CBTi (CaBi4Ti4O15) is a wide-gap material with a band gap of 3.36 eV. The accepted value for the band gap of Ca3Mn2O7 is around 1.29 eV. Bismuth oxide iodide has a 1.79 eV band gap. Take the band gap of dicopper oxide to be 2.1 eV.